Mg₃As₂ ($E_g$ = 2.6 eV) is a semiconductor. Cu₂MgSiS₄ is a wide-gap material whose band gap is 3.2 eV. Take the band gap of Mg₃Pb₃TeP₂O₁₄ to be 4.96 eV. Mg has no band gap: it is a metal.